The valence and conduction bands of Ga1.2In0.8O3 are separated by 3.82 eV. Another example is Mn(SbO2)2, with a band gap of 2.65 eV. The accepted value for the band gap of bismuth silicon oxide is 3.25 eV. Dy4Ti(SeO)4 is characterized by a band gap of 0.31 eV. Terbium tantalate possesses a band gap of 4.0 eV. Diterbium trioxide has a 3.8 eV band gap.